Ga0.917In0.083As0.079Sb0.921
Band gap: 0.62 eV

ErIr4B4
Band gap: 0 eV

SrIrO3
Band gap: 0 eV

Y2Ir2O7
Band gap: 0.4 eV